Experimental results

## Al3Pt2 (P-3m1): Solid solubility of Ir in Al3Pt2: the greatest Ir content, in at.% of all atoms, of the phase's ternary extension in Al-Pt-Ir phase equilibria studied at 810 to 1100 degC. The solid solution runs at approximately constant Al content, so the dissolved Ir replaces Pt rather than Al
Measured results
value: 20 at.% Ir